Y5Ge3 is a metal, with no band gap.

Y4O4Se2.83 has a 1.28 eV band gap.

Yttrium oxysulfide (Y2O2S)'s band gap is 4.7 eV.

The accepted value for the band gap of yttrium iron garnet (Y3Fe5O12) is 2.8 eV.